[experimental] KBe2BO3F2 (R32, powder): Approximate hydrostatic pressure at which the Raman mode stretching the BeO3F tetrahedra along c peaks in frequency: it hardens below this pressure and softens above it up to 8 GPa: value = 3 GPa
[experimental] Y (P63/mmc, powder, 300 K): Pressure at which hcp Y starts to transform to the Sm-type (hR9) structure on compression at 300 K without a pressure medium, in the second of two samples (14 GPa in the other): value = 16 GPa
[experimental] VSe2 (P-3m1, powder, 1T trigonal to monoclinic C2/m 3x1x1 superstructure, 300 K): trigonal P-3m1 to monoclinic C2/m superstructure, on compression: value = 15.5 GPa
[experimental] Pb (Fm-3m, powder, fcc (cF4) to hcp (hP2), 300 K): cF4 to hP2 transition, approximate: value = 14 GPa
[experimental] PbS (Fm-3m, powder): Pressure at which rock-salt PbS begins to transform to its orthorhombic high-pressure phase, on compression at room temperature (complete by 3.8 GPa): value = 2.4 GPa
[experimental] ZnSe (F-43m): onset of metallization from resistance: value = 13.5 GPa
[experimental] PbF2 (Fm-3m, powder): Isothermal bulk modulus of PbF2 in the orthorhombic Pnma (cotunnite) structure instead of fluorite, 47.0(6) GPa from a fit up to 6.55 GPa with pressure derivative 7.9(4) (the value is the Pnma modulus, not the difference from fluorite): value = 47 GPa
[experimental] CdCO3 (R-3c, powder, 295 K): Zero-pressure bulk modulus K0 from a second-order Birch-Murnaghan fit (K' fixed at 4) to cell volume against pressure over 0 to 7.3 GPa at room temperature; second of two runs, with V0 fixed at the recovered sample's value: value = 98 GPa
[experimental] BiSe (P-3m1, powder, trigonal to orthorhombic, 300 K): trigonal P-3m1 to orthorhombic (Cmcm + Pnma), on compression: value = 8 GPa
[experimental] Fe4O5 (Cmcm): Volume response of Fe4O5 to quasi-hydrostatic compression below about 50 GPa at room temperature, as -V dP/dV at zero pressure (positive: the cell shrinks under pressure), from a third-order equation of state with V0 = 356.88 A^3 and K' = 5.4: value = 175 GPa
[experimental] Pd (Fm-3m): Zero-pressure bulk modulus B0 = -V dP/dV of fcc Pd, from a Vinet fit to pressure-volume data for static compression in neon (V0 = 58.678 A^3 per cell, B0' = 5.473): value = 189.3 GPa
[experimental] PdSe2 (Pbca, 295 K): Hydrostatic pressure above which the lowest Ag and B1g Raman modes (Ag1 and B1g1) of orthorhombic PdSe2 stop hardening and begin to soften (red shift) with further compression; below it all the Raman modes blue shift: value = 2.3 GPa